Table 4. Band-gap energy of some solids
Material	$E_g$ (eV)
Cs₂CdGe₃Se₈	2.49
CsHfCuSe₃	1.2
CsF	9.9
CsTl0.9Cl3	2.5